Some typical values of the band-gap energy are 0 eV for Cu3Au, 1.31 eV for Cs2Au2I6, 0 eV for AgTe4Au and 0 eV for CaAuIn2.